Ti2GeC
Bandgap: 0 eV

hafnium indium carbide
Bandgap: 0 eV

V2AsC
Bandgap: 0 eV

C14H10
Bandgap: 3.9 eV